As measured, Ti2Fe0.91Ir3.09B3 (Pbam) is found to have a unit cell of a = 8.618 Å, b = 14.975 Å, c = 3.221 Å.
As measured, CeZnIn (P63/mmc) is found to have a unit cell of c = 7.642 Å.
SrV3O7 (Pmmn, 187 K) was studied experimentally, and its unit cell equals a = 5.292 Å, b = 10.539 Å, c = 5.286 Å, 13.40 Å³ per atom.
RbPrTe4 (P4/nbm) was studied experimentally, and its unit cell equals a = 6.937 Å, c = 9.074 Å, 36.39 Å³ per atom.
As measured, Ag3SI (R3) is found to have a unit cell of a = 6.904 Å, c = 8.456 Å, 23.27 Å³ per atom.
As measured, LiPd2Si (Fm-3m, powder, Heusler L21, 300 K) is found to have a unit cell of a = 5.906 Å.
As measured, Cs2Mo5O16 (C2/c, powder, monoclinic, 295 K) is found to have a unit cell of a = 21.444 Å, b = 5.56 Å, c = 14.339 Å.
As measured, LiPtF6 (R-3, powder, 299 K) is found to have a unit cell of a = 5.027 Å, c = 13.656 Å.
CeNi9Si4 (I4/mcm, tetragonal ordered variant of NaZn13 type) was studied experimentally, and its unit cell equals a = 7.837 Å, c = 11.442 Å.
La0.96Y1.04H4 (Fm-3m) was studied experimentally, and its unit cell equals a = 5.47 Å.
As measured, NaSrCrF6 (P21/c) is found to have a unit cell of 13.76 Å³ per atom.
H9C5N3O (P21/c, 294 K) was studied experimentally, and its unit cell equals 8.61 Å³ per atom.